Experimental results

compound & method & value [%] \\
\hline
CaTe (Fm-3m, powder): Relative volume collapse of CaTe on going from the rocksalt (B1, Fm-3m) to the CsCl-type (B2, Pm-3m) structure at the 33 GPa transition; positive means the CsCl-type phase has the smaller volume & experiment & 4.6 \\
InCuTe2 (I-42d, powder): Volume decrease (positive means the new phase is smaller) when chalcopyrite CuInTe2 transforms at 5.9 GPa to a phase indexed as cubic NaCl-type (no tetragonal P4/mmm cation order is reported). One round figure is given for CuInS2, CuInSe2 and CuInTe2 alike & experiment & 10 \\
NbCo2 (Fd-3m, powder): Total vacancy concentration (vacancies per atom, Nb and Co sites not distinguished) in stoichiometric C15 NbCo2 (33.3 at.% Nb) quenched from 1000 °C, taken as (X-ray density minus bulk density)/bulk density, so positive means vacancies; zero within the accuracy of about 0.08% & experiment & -0.01 \\
InHO2 (Pmn21, powder): Density increase on going from distorted-rutile InOOH (Pmn21) to the cubic pyrite-type high-pressure phase, both compared at ambient conditions; positive means the pyrite type is denser & experiment & 5 \\
Fe (Im-3m, 295 K): Reduction in frequency of the zone-boundary transverse phonon along [110] (the branch governed by c' = (c11-c12)/2) in bcc Fe with 10 at.% Be, relative to pure Fe, at room temperature (positive: softer) & experiment & 10 \\
TiAl (P4/mmm, (110) face): Contraction of the first interlayer spacing relative to the bulk spacing (positive = compressed, approximate) at the clean 1x1 TiAl (110) surface of the two-atom P4/mmm cell, which is (010) of the four-atom CuAu I cell. The surface is chemically reconstructed, with an all-Al top layer over an all-Ti second layer, rather than the mixed bulk termination & experiment & 7.1 \\
BaSe (Fm-3m, powder): Volume decrease of BaSe at its pressure-induced transition from rock salt (B1) to CsCl (B2) at 60 kbar, in percent (positive means the volume shrinks) & experiment & 13.9 \\
Zn (P63/mmc, (0001) face, 70 K): Upper end of the measured 0-2% range for the contraction of the outermost layer spacing of clean Zn (0001) relative to the bulk spacing, at 70 K; positive means inward relaxation & experiment & 2 \\
Bi2Te4Pb (R-3m): Share of the inner anion sites (those bonded to Pb, in the middle of the septuple layer) occupied by Se when half of the Te in PbBi2Te4 is replaced by Se (nominal PbBi2Te2Se2); approximate, and 50% would mean random occupation & experiment & 95 \\
MnTe (P63/mmc, powder, 250 K): Reduction of the ordered Mn moment of MnTe at 250 K on going from ambient pressure to 1 GPa: 6% (positive means the moment falls; thermally reduced moment, not the saturation value) & experiment & 6 \\
Fe2P (P-62m): Approximate relative rise of the ferromagnetic Curie temperature of hexagonal Fe2P (about 217 K when pure) when 10% of the P atoms are replaced by As; positive means a higher Curie temperature & experiment & 60 \\
C (Fd-3m): Decrease of the elastic constant C12 of diamond doped with 2000-3000 ppm boron, relative to natural diamond; positive means softer (the change is smaller than the ±9.6 GPa uncertainty on C12) & experiment & 2.6 \\
FeSe (P63/mmc, powder): Volume decrease when tetragonal PbO-type (P4/nmm) FeSe transforms to hexagonal NiAs-type (P63/mmc) FeSe between 8.5 and 12 GPa at room temperature; approximate, positive means the hexagonal phase is smaller & experiment & 16 \\
InAs (F-43m, powder): Volume decrease of InAs on going from zinc blende to rocksalt at the transition pressure of about 7 GPa (positive means rocksalt is smaller) & experiment & 17 \\
Al2O3 (R-3c, surface, (0001) face, corundum (alpha)): inward relaxation of topmost Al layer, single Al layer termination (1x1); smallest magnitude of the quoted experimental range & experiment & -51 \\
GaN (P63mc, 6-layer polytype, film): Strain of the GaN layers along the in-plane [1-100] direction, relative to bulk GaN (negative is compression), in a (11-20) GaN/AlN multilayer with 16 nm GaN wells and about 10 nm AlN barriers; c is clamped by the SiC substrate (-2.8% in GaN) & experiment & -0.6 \\